LaBiFe2O6 is a semiconductor with an energy gap of about 2.17 eV. LaI3 has an energy gap of 3.3 eV. La3Se4 has no energy gap: it is a metal. How wide is the energy gap in LaCl3? It's about 7.0 eV. La has an energy gap of 0 eV. It is a metal. LaCrO3 exhibits an energy gap of approximately 3.21 eV. LaAg is a metal, with no energy gap. La4FeSb2S10 is a semiconductor. Its energy gap is 1.0 eV. The accepted value for the energy gap of LaSbSe2O is 1.0 eV. La3In is a metal (E_g = 0 eV).